The bandgap is 1.85 eV for EuH2 and 2.66 eV for GdBrH2.